Co (P63/mmc, hcp) by measurement -> unit cell a = 2.5 Å, c = 4.06 Å
C3H4O (P1, 298 K) by measurement -> unit cell 9.64 Å³ per atom
TeVO4 (P21/c, powder, monoclinic beta, 300 K) by measurement -> unit cell a = 4.381 Å, b = 13.509 Å, c = 5.442 Å
CeRuSn (C2/m, monoclinic, tripled CeCoAl-type superstructure, 120 K) by measurement -> unit cell a = 11.566 Å, b = 4.748 Å, c = 15.229 Å
SmRu2Si2 (I4/mmm) by measurement -> unit cell a = 4.171 Å, c = 9.66 Å
Sn0.9Ti0.1O2 (P42/mnm) by measurement -> unit cell a = 4.73 Å, c = 3.178 Å
LiSiBO4 (I-4) by measurement -> unit cell a = 4.379 Å, c = 6.778 Å
K2MgV2O7 (P42/mnm) by measurement -> unit cell a = 8.38 Å, c = 11.36 Å, 16.62 Å³ per atom
Co0.61Ru0.39Si (P213, 293 K) by measurement -> unit cell a = 4.563 Å
Zn0.9086Co0.0914O (P63mc, 295 K) by measurement -> unit cell a = 3.252 Å, c = 5.205 Å
Na0.98K0.02CN (Pmmn, 5 K) by measurement -> unit cell a = 3.647 Å, b = 5.482 Å, c = 4.824 Å
MnSe2O5 (Pbcn) by measurement -> unit cell a = 6.797 Å, b = 10.617 Å, c = 6.3 Å, 14.21 Å³ per atom
BaEr2Se4 (Pnma, 100 K) by measurement -> unit cell a = 12.628 Å, b = 4.14 Å, c = 14.953 Å, 27.92 Å³ per atom
CsZnScF6 (Fd-3m) by measurement -> unit cell a = 10.58 Å
Fe2P3H3O9 (P63/m) by measurement -> unit cell a = 8.037 Å, c = 7.352 Å, 12.10 Å³ per atom
GdNiSb (F-43m, powder) by measurement -> unit cell a = 6.324 Å
Ba4Ru3O10 (Cmce, 20 K) by measurement -> unit cell a = 5.759 Å, b = 13.228 Å, c = 13.034 Å
Na3PS4 (P-421c, powder, 298 K) by measurement -> unit cell a = 6.954 Å, c = 7.088 Å
Ti0.918W0.082B2 (P6/mmm) by measurement -> unit cell a = 3.03 Å, c = 3.225 Å
C4H2F2NO2 (C2/c, 299 K) by measurement -> unit cell 10.95 Å³ per atom
YH18C3S3O18F9 (P63/m) by measurement -> unit cell a = 13.52 Å, c = 7.653 Å, 11.65 Å³ per atom
HfC0.82 (Fm-3m) by measurement -> unit cell a = 4.633 Å
Eu2SiO4 (Pnma) by measurement -> unit cell a = 7.137 Å, b = 5.665 Å, c = 9.767 Å, 14.10 Å³ per atom
LaCuSO (P4/nmm, powder) by measurement -> unit cell a = 3.996 Å, c = 8.517 Å